Measured properties

| composition | ordered moment [μB], measured |
|---|---|
| CuO4Se (Pnma, give or take 0.1, at 7.2 K, by neutron diffraction, on a powder, for Cu) | 0.9 |
| CuBr2 (C2/m, at 1.8 K, by neutron diffraction, on a powder, for Cu) | 0.39 |
| NdCoGe (P4/nmm, by neutron diffraction, on a powder, for Nd) | 2.62 |
| Mn3ReO6 (P21/c, powder, for Mn, 10 K) | 4.5 |
| Cr2As (P4/nmm, for Cr) | 1.34 |
| La2CuO4 (Cmce, for Cu) | 0.6 |
| SrFeO3 (Pm-3m, cubic perovskite, for Fe, 2 K) | 2.96 |
| GdRu2Si2 (I4/mmm, at 5 K, by neutron diffraction, on a powder, for Gd) | 6.98 |
| NaCu2O2 (Pnma, on the magnetic Cu²⁺ site, by neutron diffraction, for Cu) | 0.56 |
| CeAuGe (P63mc, powder, for Ce) | 1.1 |
| CeAuGe (P63mc, powder, for Ce, 1.5 K) | 1.05 |
| NdN (Fm-3m, powder, for Nd) | 2.69 |